The band gap of Bi₂CrO₆ is 2.05 eV.

How wide is the band gap in Gd₂FeSbO₇? It's 2.15 eV.